Table 8. Energy gap of some solids
Material	$E_g$ (eV)
AgGaGe₂Se₆	2.15
Li0.9Zn0.1Ge1.9Ga0.1N3	3.72
FeGa2.466Al0.534	0.35
Ga0.8In1.2Se3	2.19
Mo₈Ga₄₁	0
NdGa₂	0